Ir2Th is a metallic conductor, and has no band gap.

IrV2 is metallic, so its band gap is 0 eV.

Consider IrP2, which has a band gap of 1.1 eV.

For Li2IrO3, Eg = 0.34 eV.

The band gap of Pr3IrO7 is 0.5 eV.

CeIrIn5 is a metal (Eg = 0 eV).